Table 9. Bandgap of some solids
Material	E_g (eV)
SrGe2O3S2	3.73
La5Ti2CuS5O7	1.9
Rb2LiVO4	3.8
LaNb3O9	3.22
BiGdO3	2.25
Y4O4Se2.83	1.28